Y3Al5O12 is an insulator. Its band gap is 6.5 eV.

With a band gap of 3.1 eV, SbNbO4 is a wide-gap material.

Another example is Bi2InTaO7, with a band gap of approximately 2.81 eV.

Consider SnO2, which has a band gap of 3.6 eV.

Na2Ca2(CO3)3 is an insulator whose band gap is 6.05 eV.

The accepted value for the band gap of CrO3 is around 2.0 eV.

Dy2O3 exhibits a band gap of around 5.0 eV.

What is the band gap of Lu2NiMnO6? It is approximately 1.56 eV.

HoNbO4 has a band gap of around 4.93 eV.

The conduction band of SrBi2Nb2O9 lies 3.43 eV above its valence band.